Band gap
- distrontium cuprate (Sr₂CuO₃): 1.5 eV
- Cu₂BaSnS₄: 1.95 eV
- copper(II) tetracyanonickelate (CuNi(CN)₄): 2.7 eV
- Cu₃AsS₃: 1.0 eV
- cuprous ferrite: 1.5 eV
- Cu0.55Ag0.4InTe2: 0.89 eV